formula	Debye temperature (experimental) [K]
Cr0.72Ru0.28 (Pm-3n, A15 (beta-W type), calorimetric)	476
Sr2YIrO6 (P21/c, from the heat capacity, on single crystals)	426
ZrNiSn (F-43m, elastic)	398
TaPdTe5 (Cmcm, layered orthorhombic, calorimetric)	161.4
HfV2Ga4 (I4/mmm, calorimetric)	419
Zr2Rh (I4/mcm, calorimetric)	188
ThPt4Ge12 (Im-3, polycrystal, calorimetric)	260
LiF (Fm-3m, elastic, 273 K)	700